By experiment, one obtains for InP (F-43m) an elastic constant C12 of 56.1 GPa.
By experiment, one obtains for Cs2AgBiBr6 (Fm-3m) an elastic constant C12 of 17.63 GPa.
Measurements on GaSb (F-43m, 300 K) yield an elastic constant C12 of 40.2 GPa.
Measurements on MgAg (Pm-3m, at 300 K, by ultrasonic pulse-echo, on a single crystal) yield an elastic constant C12 of 56.4 GPa.
By experiment, one obtains for As (R-3m) an elastic constant C12 of 30.3 GPa.
Measurements on Os (P63/mmc, 300 K) yield an elastic constant C12 of 229.9 GPa.
Measurements on CuZn (Pm-3m) yield an elastic constant C12 of 109.7 GPa.
By experiment, one obtains for RbCl (Fm-3m, 295 K) an elastic constant C12 of 6.3 GPa.
By experiment, one obtains for CsBr (Pm-3m, at 4.2 K, on a single crystal) an elastic constant C12 of 10.3 GPa.
Measurements on CaNdGa3O7 (P-421m, 295 K) yield an elastic constant C12 of 85 GPa.
Measurements on TiCo (Pm-3m) yield an elastic constant C12 of 129 GPa.
By experiment, one obtains for GaSe (P-6m2) an elastic constant C12 of 32.5 GPa.